CuCd2InSe4 is a semiconductor whose gap is 1.05 eV. The gap of Cu2MgSn3S8 is about 1.65 eV. Take the gap of CuInSnSe4 to be 0.71 eV. KCu4Se3 is a metallic conductor, and has no gap.